Experimental results

VO2 (P42/mnm, powder, 300 K): Size of the average displacement of the metal atoms along c, either way from the ideal rutile site (zero in ideal rutile), from short-range metal-metal pairing at 300 K with 10% of V replaced by Mo by measurement -> value 0.0221 fraction of c
Nb2AsC (P63/mmc, powder, 293 K): Fractional z coordinate of Nb (height above the carbon plane, in units of c) with 20% of the As replaced by P; it is 0.09483 in unsubstituted Nb2AsC by measurement -> value 0.09548 fraction of c
ZnO (P63mc, powder): Wurtzite internal parameter u (cation-oxygen distance along c as a fraction of c) with 15% of Zn replaced by Mg; it falls to this value from 0.3829 in pure ZnO, each uncertain by 0.0004 by measurement -> value 0.3819 fraction of c